Measured properties

compound	unit cell (lab-measured)
TiCoO3 (R-3)	a = 5.065 Å, c = 13.92 Å, 10.31 Å³ per atom
BaMn1.6Fe0.4As2 (I4/mmm)	a = 4.137 Å, c = 13.388 Å
Sr6Co5O15 (R32)	a = 9.538 Å, c = 12.615 Å, 12.74 Å³ per atom
C5H3Br2Cl2HgN (P21/c, 293 K)	a = 4.053 Å, b = 17.987 Å, c = 13.77 Å
TmAgGa (Imma)	a = 4.483 Å, b = 6.934 Å, c = 7.785 Å
Sr0.9Ca0.1RuO3 (Pnma)	a = 5.53 Å, b = 7.841 Å, c = 5.561 Å
AlC3NSeSCl5 (P21/c, 293 K)	22.56 Å³ per atom
LiFe0.2Mn1.8O4 (Fd-3m)	a = 8.248 Å
TlF (Fmmm)	a = 5.18 Å, b = 5.495 Å, c = 6.08 Å, 21.63 Å³ per atom
C6H7NOS2 (P21/c, 296 K)	11.36 Å³ per atom
Sn4GeTe5 (Fm-3m)	a = 6.252 Å
Sm2Mo4O15 (P-1)	15.40 Å³ per atom
Cr7Se8 (C2/m)	18.64 Å³ per atom
LiFe(MoO4)2 (P-1, powder, 40 K)	a = 6.751 Å, b = 7.203 Å, c = 7.17 Å
C8H10N2OS (P-1, 100 K)	9.93 Å³ per atom
KCl0.45Br0.55 (Fm-3m)	a = 6.462 Å